compound & method & value [1e21 V/m^2] \\
\hline
HfO2 (P21/c, powder, 300 K): Magnitude of the principal electric field gradient component Vzz at a dilute (ppm) Ta atom substituting for Hf in monoclinic HfO2 at 300 K, for the majority site, assigned to the ionised donor & experiment & 13.7 \\